AgIO4 is known to have a band gap of approximately 1.69 eV.

LaI3 has a band gap of 3.3 eV.

What is the band gap of Zn(IO3)2? It is about 3.9 eV.

For TlI, $E_g$ = 2.8 eV.

Another example is Pb2.8SBr1.8I1.9, with a band gap of 2.29 eV.

The band gap of RbI is approximately 6.1 eV.

The band gap of CsMoO3(IO3) is about 3.1 eV.

HgI is known to have a band gap of 2.37 eV.

Going from Cs2AgBr2I to Cs3ZnI5, the band gap rises from 3.53 eV to 4.33 eV.